Table 4. Bandgap of some solids
Material	Eg (eV)
RhMo	0
AlMo3	0
MoGe2	0
Mo3Al2C	0
Mo6S3Br6	1.64
Mo2Ti2AlC3	0